Values from experiment

| formula | unit cell, measured |
|---|---|
| K3NiO2 (P41212, powder, 303 K) | a = 6.03 Å, c = 14.06 Å |
| Sc2In (P63/mmc, powder) | a = 5.05 Å, c = 6.3 Å |
| C12H7 (P21/c, 296 K) | 9.6 Å³ per atom |
| NiAs (P63/mmc, powder, hexagonal NiAs-type, 300 K) | a = 3.62 Å, c = 5.03 Å |
| NdSb (Fm-3m) | a = 6.32 Å, 31.5 Å³ per atom |
| Ba2PrBiO6 (C2/m, powder) | b = 6.16 Å |
| TiGePt (Pnma) | a = 6.38 Å, b = 3.89 Å, c = 7.5 Å |
| RbYS2 (R-3m, 302 K) | a = 4.04 Å, c = 22.83 Å, 26.9 Å³ per atom |
| C8H3ClN2 (P21/c, 296 K) | 11.7 Å³ per atom |
| C6H8O4 (P1, 293 K) | a = 4.56 Å, b = 4.75 Å, c = 8.15 Å |
| Cs2Bi4O7 (C2/c) | 21.3 Å³ per atom |
| PdO (P42/mmc) | a = 3.03 Å, c = 5.33 Å, 12.2 Å³ per atom |
| Zr2CS (P63/mmc, powder, 303 K) | a = 3.41 Å, c = 12.14 Å |
| Fe2.78Al0.11O4 (Fd-3m) | a = 8.38 Å |
| C20H12Cl2N4O4 (Cc, 293 K) | a = 11.26 Å, b = 9.26 Å, c = 18.39 Å |
| Eu(FeAs)2 (I4/mmm, powder, 295 K) | a = 3.91 Å, c = 12.14 Å |